E_g(Tl2Au4S3) = 1.63 eV.

It takes around 3.25 eV to lift an electron across the band gap of Na2ZnGe2S6.

The band gap in Cu0.645Ga0.615Ge0.38S2 amounts to 2.28 eV.

How wide is the band gap in Er2Ti2S2O5? It's about 1.94 eV.

LaGaS2O is known to have a band gap of 3.0 eV.

K10Zn4Ge4S17 (E_g = 3.34 eV) is a wide-gap material.